BaRh₂P₂ is a metal (E_g = 0 eV). AgBi(PSe₃)₂ and LuPO₄ have band gaps of 1.4 and 8.27 eV, respectively. SrSnP is metallic, so its band gap is 0 eV. Consider Ag₆PS₅Br, which has a band gap of 1.95 eV. For Mo₄P₃, the band gap is zero.